Y2InSbO7 is a semiconductor whose band gap is 2.62 eV. YAl2Si2 is a metallic conductor, and has no band gap. For BaY2NiO5, $E_g$ = 2.3 eV. With a band gap of 0.4 eV, yttrium iridate is a narrow-gap material. $E_g$(strontium yttrium oxide (SrY2O4)) = 6.1 eV. The band gap of Y2Fe14B is 0 eV, as it is metallic.